Dy₄Ti(SeO)₄ (Eg = 0.31 eV) is a narrow-gap material.

The band gap in AgAlGeSe₄ amounts to around 2.02 eV.

With a band gap of approximately 1.2 eV, Cu₂Se is a semiconductor.

The band gap of As₂Se₃ is 2.1 eV.

The band gap of NbCu₃Se₄ is 2.14 eV.

The band gap of BaCdGeSe₄ is approximately 1.77 eV.

The valence and conduction bands of IrSe₂ are separated by 1.0 eV.

The band gap of FeAsSe is approximately 0.6 eV.

Take the band gap of Sr1.31Pb0.69GeSe4 to be about 1.65 eV.

The band gap of Sr0.25Pb1.75GeSe4 is 1.45 eV.